Table 2. Band gap of some solids
Material	$E_g$ (eV)
Sr2Ni0.8Zn0.2TeO6	3.76
cadmium tellurite	3.9